E_g(lithium indium oxide (LiInO₂)) = 4.0 eV.

The band gap in Zn₂In₂O₅ amounts to 2.9 eV.

In₃Sn has a band gap of 0 eV. It is a metal.

The band gap of CuIn₅S₈ is around 1.3 eV.

Pd₂ZrIn is a metal (E_g = 0 eV).

V₃In is metallic, so its band gap is 0 eV.

The valence and conduction bands of NaInS1.5Se0.5 are separated by approximately 2.89 eV.

Zn₂In₂S₅ is a semiconductor whose band gap is 2.62 eV.

Indium monobromide (InBr) has a 2.13 eV band gap.

Ag₂In₂SiSe₆ is a semiconductor with a band gap of approximately 1.68 eV.